composition, source, value [mJ/m2]
"Cu (Fm-3m): Approximate intrinsic stacking-fault energy of fcc Cu with about 8 at.% of the Cu replaced by Al; absolute value, positive means the fault costs energy (lowered from 45 mJ/m2 in pure Cu)", measured, 9